composition	unit cell (lab-measured)
Cs2AgBiCl6 (Fm-3m, 293 K)	a = 10.75 Å
NaCN (Pmmn)	a = 3.63 Å
Na0.7La0.7Zr0.3Cl4 (P63/m, 300 K)	a = 7.61 Å, c = 4.4 Å
H6C3N8 (P-1, 150 K)	8.6 Å³ per atom
LuPd (Pm-3m)	a = 3.42 Å, 20.0 Å³ per atom
RbFeCuP2O8 (P21/c, 293 K)	12.7 Å³ per atom
TbMnSbO (P4/nmm, powder, 293 K)	c = 9.39 Å
Ba2Cd(BO3)2 (C2/m)	a = 9.63 Å
TmIO (P4/nmm)	a = 3.9 Å, c = 9.18 Å, 23.2 Å³ per atom
ZrP2H11C3NO9 (P21/c, 93 K)	9.8 Å³ per atom
TiMn2O4 (P4322)	a = 6.17 Å, c = 8.56 Å, 11.6 Å³ per atom
SrCoO3 (Pm-3m, cubic perovskite)	a = 3.84 Å